C₅H₆IN₃O₂ has a forbidden gap of 2.53 eV.

The forbidden gap in Na₂HC₃N₃O₃ amounts to 5.06 eV.

Tantalum mononitride is a metal, with no forbidden gap.

The valence and conduction bands of lithium magnesium nitride are separated by about 3.3 eV.

Copper(I) azide exhibits a forbidden gap of 4.17 eV.

For Ta0.5Hf0.5N0.5O1.5, $E_g$ = 2.27 eV.